Consider K2Cu2Sn2Se6, which has a bandgap of 1.04 eV.

The conduction band of Cs2SnI3Br3 lies approximately 1.43 eV above its valence band.

Tin(IV) selenide and CuAgZnSnS4 have bandgaps of 1.0 and 1.4 eV, respectively.

MgSn(OH)6 has a bandgap of about 4.09 eV.

Tin monoxide (SnO) has a 0.7 eV bandgap.

K2Sn2S5 is a semiconductor whose bandgap is 2.36 eV.

The bandgap of ErMn6Sn6 is 0 eV, as it is metallic.

Stannous chloride (E_g = 3.9 eV) is a wide-gap material.

With a bandgap of 1.7 eV, Cu2ZnSn0.5Si0.5S4 is a semiconductor.